| Crystal | Band gap (eV) |
|---|---|
| CsMg0.25W1.75O6 | 3.5 |
| BaTaO2N | 1.8 |
| LaMnO3 | 1.1 |
| Sr3.00N0.92O0.060Sb1.00 | 1.15 |
| NaCu2O2 | 2.25 |
| CoTiO3 | 2.25 |